The band gap in SbNbO4 amounts to 3.1 eV.

Ga0.878In0.122As0.113Sb0.887 has a band gap of 0.58 eV.